| Crystal | Gap (eV) |
|---|---|
| Ca3Ti2O7 | 3.94 |
| NaOsO3 | 0.1 |
| manganese(II) metavanadate (MnV2O6) | 1.31 |
| Ba2TbBiO6 | 0.92 |
| copper(II) orthovanadate | 2.0 |
| RbZn2BO3Cl2 | 6.26 |